Going from lead bismuth niobate to BBN (BaBi2Nb2O9), the band gap rises from 2.88 eV to 3.3 eV. What is the band gap of La2Co2Se2O3? It is 1.4 eV. Gd2MoO6 has a 3.28 eV band gap.